Experimental results

As measured, SrTiO3 (Pm-3m, cubic perovskite, 300 K) is found to have an elastic constant C11 of 315 GPa.
CuAu (Fm-3m) was studied experimentally, and its elastic constant C11 equals 188.3 GPa.
YS (Fm-3m) was studied experimentally, and its elastic constant C11 equals 250 GPa.
As measured, HgCl (I4/mmm) is found to have an elastic constant C11 of 18.9 GPa.
As measured, Ti0.27V0.73 (Im-3m, 298 K) is found to have an elastic constant C11 of 192.3 GPa.
TiO2 (P42/mnm, 300 K) was studied experimentally, and its elastic constant C11 equals 268 GPa.
Al0.6Sc0.4N (P63mc, film, wurtzite) was studied experimentally, and its elastic constant C11 equals 294 GPa.
As measured, LiF (Fm-3m, 298 K) is found to have an elastic constant C11 of 114.4 GPa.